It takes around 0.17 eV to lift an electron across the gap of CoSb2.

Sb2Os is known to have a gap of around 0.2 eV.

CoSbS possesses a gap of approximately 0.69 eV.

How wide is the gap in Cd(SbO3)2? It's 3.48 eV.

With a gap of around 0.15 eV, La3Sb4Au3 is a narrow-gap material.

Ca5Ga2Sb6 (Eg = 0.43 eV) is a narrow-gap material.

Take the gap of PbSbO2Br to be 2.67 eV.

Eg(Sr3AlSb3) = 0.7 eV.

Yb(MnSb)2 possesses a gap of 0.4 eV.

What is the gap of RuSb? It has none, as it is a metal.